EuAgSeF is a semiconductor. Its band gap is around 2.11 eV.

Consider cerium fluorosulfide, which has a band gap of 2.08 eV.

Ba₂SnSe₃F₂ has a 2.49 eV band gap.

Another example is lanthanum trifluoride (LaF₃), with a band gap of approximately 9.7 eV.

Going from BaSF to rubidium fluoride, the band gap rises from 2.7 eV to 10.3 eV.